The conduction band of Pb₃P₂S₈ lies 2.4 eV above its valence band.

The forbidden gap of Cs₄PbI₆ is 3.38 eV.